formula & method & unit cell \\
\hline
CsMn2P2 (I4/mmm) & experiment & a = 4.098 Å, c = 14.215 Å, 23.87 Å³ per atom \\